The band gap of LuRh₅ is 0 eV, as it is metallic. What is the band gap of LuIn₃? It has none, as it is a metal. LaLuO₃ is an insulator. Its band gap is approximately 5.6 eV. For Lu₂O₂Bi, the band gap is zero. What is the band gap of Lu(FeGe)₂? It has none, as it is a metal. Lu₂SO₂ possesses a band gap of 4.48 eV.